BaZr0.999Bi0.001O3 exhibits a bandgap of around 4.9 eV. ZrIr2 has no bandgap: it is a metal. ZrW2O8's bandgap is about 4.0 eV. What is the bandgap of ZrI2? It is around 0.1 eV. What is the bandgap of Zr4Al3? It has none, as it is a metal. Zr5Sb3 has no bandgap: it is a metal. The conduction band of Zr2.86N3.52O0.48 lies 1.75 eV above its valence band. ZrNi2Al has no bandgap: it is a metal. For Ga3Zr, the bandgap is zero. The bandgap of ZrGeTe is 0 eV, as it is metallic.